The conduction band of YPtSb lies approximately 0.16 eV above its valence band.

Ge₁₀Ir₄Y₅ is a metallic conductor, and has no forbidden gap.

Rh₃Si₅Y₂ has no forbidden gap: it is a metal.

YZnAsO has a 1.9 eV forbidden gap.

Pd₂YSn is a metallic conductor, and has no forbidden gap.

YPd₂Si₂ has no forbidden gap: it is a metal.

YPO₄ has a forbidden gap of around 8.1 eV.

Y₂S₃ is a semiconductor whose forbidden gap is 2.58 eV.

Pt₂Y is metallic, so its forbidden gap is 0 eV.

What is the forbidden gap of Rh₂Y₃? It has none, as it is a metal.